RuB2 is metallic, so its gap is 0 eV. How wide is the gap in YCrB4? It's 0.2 eV.